CuAuSe4 exhibits a gap of approximately 0.52 eV.

Fe0.17ZrSe2 (Eg = 0.43 eV) is a narrow-gap material.

CoSe2 is a metallic conductor, and has no gap.

Ag2In2GeSe6 is known to have a gap of around 1.55 eV.

Pb0.83Sn0.17Se's gap is 0.11 eV.

What is the gap of HgCr2Se4? It is approximately 0.84 eV.

For Sr2ScO3CuSe, Eg = 2.95 eV.

Ba3Sc2Cu2Se2O5 has a 3.09 eV gap.

SeTh is a metallic conductor, and has no gap.

The conduction band of Cu3TaSe4 lies 2.35 eV above its valence band.